Laboratory data

formula, source, unit cell
"Hg0.949Ba2CuO4.02 (P4/mmm, 150 K)", lab-measured, "a = 3.88 Å, c = 9.508 Å"
"HgI2 (I41/acd, 293 K)", lab-measured, "a = 12.393 Å, c = 24.889 Å, 39.82 Å³ per atom"
"Tb3GaCoS7 (P63, 173 K)", lab-measured, "a = 9.622 Å, c = 6.097 Å, 20.37 Å³ per atom"
V2S2O11 (P21/c), lab-measured, 13.47 Å³ per atom
"Cu2GeSe3 (Imm2, polycrystal, 295 K)", lab-measured, "a = 11.86 Å, b = 3.96 Å, c = 5.475 Å"
Na2SrMgP2O8 (P21/c), lab-measured, 11.61 Å³ per atom
Tb4NiMg (F-43m), lab-measured, a = 13.621 Å
CrBi8O15 (P21/m), lab-measured, 16.14 Å³ per atom